CsI (Pm-3m, 9 K): Hydrostatic pressure coefficient dE/dP (not biaxial strain) of exciton B of CsI (5.925 eV, the lower of the doublet from the iodine 5p valence band to the Cs 5d-like conduction band) at 9 K, 0-7 kbar; the uncoupled slope from a three-level anticrossing fit to the measured energies; negative means the energy falls under compression | experimental | value -11.7 meV/kbar
AgGaSe2 (I-42d): Hydrostatic pressure coefficient of the band gap of AgGaSe2 at room temperature, dEg/dP; positive means the gap widens under compression | experimental | value 5.1 meV/kbar
SnS (Pnma, 295 K): Hydrostatic pressure coefficient dEg/dP of the lowest indirect band gap (1.049 eV at zero pressure), light polarised along the source's in-layer b axis, 295 K, up to 40 kbar; negative means the gap narrows under compression | experimental | value -6 meV/kbar
GaCuS2 (I-42d): Rise of the band gap of CuGaS2 per kbar of hydrostatic pressure, dEg/dP (uniform compression, not biaxial strain; positive means that the gap widens under compression) | experimental | value 3.4 meV/kbar
CsI (Pm-3m, 9 K): Pressure coefficient dE/dP of the lowest exciton (A, iodine 5p valence band to the s-like conduction band) at 9 K, 0-7 kbar hydrostatic; the bare slope with repulsion by the d-like excitons removed by a three-level fit to the measured peaks; positive means the energy rises with pressure | experimental | value 18 meV/kbar
CsI (Pm-3m, 9 K): Pressure coefficient dE/dP of the second exciton (B, iodine 5p valence band to the d-like conduction band, which crosses below the s-like exciton at about 1 kbar) at 9 K, 0-7 kbar hydrostatic; the bare slope with level repulsion removed by a three-level fit to the measured peaks; negative means the energy falls with pressure | experimental | value -11.7 meV/kbar
CdTe (F-43m, film): Change with hydrostatic pressure (0 to 5.8 kbar) of the barrier for two-electron thermal emission from the indium DX centre in In-doped CdTe (positive means the barrier rises with pressure) | experimental | value 8.4 meV/kbar
CdTe (F-43m, film, zincblende, biaxially strained, 80 K): heavy-hole transition, linear fit | experimental | value 7.43 meV/kbar
YbSe (Fm-3m, film): Rate at which the 4f-to-5d absorption edge (energy gap, about 1.5 eV at zero pressure) of YbSe falls under applied pressure up to 8 kbar; a positive number means the gap narrows on compression (pressure, not biaxial strain) | experimental | value 9.8 meV/kbar
MoTe2 (P63/mmc): Hydrostatic pressure coefficient dE/dP of the direct A optical transition of bulk 2H-MoTe2 (positive: the energy rises under compression) | experimental | value 2.4 meV/kbar
GaAgSe2 (I-42d): Hydrostatic pressure coefficient dEg/dP of the direct band gap of chalcopyrite AgGaSe2, from the shift of the absorption edge (positive: the gap widens under pressure) | experimental | value 5.3 meV/kbar
InN (P63mc, film, wurtzite): absorption edge under externally applied hydrostatic pressure | experimental | value 3 meV/kbar
GaN (P63mc, film): linear pressure coefficient of the gap, earlier experiment | experimental | value 4.3 meV/kbar